Pb0.97Sn0.03Se is characterized by an energy gap of 0.24 eV. Cu2ZnSn0.5Si0.5S4 and Rb2SnCl6 have energy gaps of 1.7 and 4.42 eV, respectively. What is the energy gap of Ga2SnTa5? It has none, as it is a metal.